Table 6. Bandgap of some solids
Material	E_g (eV)
holmium dodecaboride (HoB12)	0
holmium orthoferrite	2.07
holmium orthovanadate (HoVO4)	3.79
holmia	5.3
CsZnHoTe3	2.12
holmium hexaboride (HoB6)	0